Ti2InN
Bandgap: 0 eV

Ti75Ta25
Bandgap: 0 eV

CsTi0.5W1.5O6
Bandgap: 3.5 eV

TiIrSb
Bandgap: 2.4 eV